formula, source, unit cell
LiInF4 (Pbcn), experimental, "a = 4.752 Å, b = 11.721 Å, c = 4.971 Å, 11.54 Å³ per atom"
CrBPbO4 (Pnma), experimental, "a = 6.95 Å, b = 5.941 Å, c = 8.139 Å, 12.00 Å³ per atom"
"InP2H6NO6 (P63mc, 293 K)", experimental, "a = 5.471 Å, c = 13.089 Å, 10.60 Å³ per atom"
Bi4BrCl3O4 (P4/nmm), experimental, "a = 3.891 Å, c = 7.514 Å"
"C6H4O4N3Cl (P21, 100 K)", experimental, 11.03 Å³ per atom
Ba2F2Fe2OS2 (I4/mmm), experimental, "a = 4.124 Å, c = 19.088 Å"
"VH14C4N2O2F4 (P-1, 125 K)", experimental, 8.00 Å³ per atom
Co0.03Fe0.97Si (P213), experimental, a = 4.486 Å